WS₂'s bandgap is 1.35 eV. Another example is CsMg0.25W1.75O6, with a bandgap of approximately 3.5 eV. The conduction band of Sr₂WO₅ lies about 4.0 eV above its valence band. CsLi0.2W1.8O6 is a wide-gap material with a bandgap of 3.5 eV.